Band-gap energy
- GaS0.37Se0.63: 2.24 eV
- ZrSe3: 1.1 eV
- BaPd(SeO3)2: 2.15 eV
- Cu2.07Zn1.06Ge0.86Si0.10Se4: 1.36 eV
- ThSeO: 1.65 eV
- Rb2Cd(SeO3)2: 4.75 eV
- AgAlP2Se6: 2.42 eV
- TaSSe: 0 eV
- Cu2.09Zn1.06Ge0.95Se4: 1.31 eV
- HfS1.66Se0.34: 1.73 eV